| Material | Band gap (eV) |
|---|---|
| CaBi2 | 0 |
| Bi2S3 | 1.3 |
| BiTeCl | 0.7 |
| Cs3Sb1.7Bi0.3Cl9 | 2.85 |
| AgBi3S5 | 0.6 |
| BiO2 | 2.0 |
| EuFBiS2 | 0 |
| BiOI | 1.79 |
| BiSCl | 1.89 |
| C24H56BiI9N4 | 1.58 |